WP2 is a metal, with no band gap. It takes around 3.17 eV to lift an electron across the band gap of Sr2NiWO6.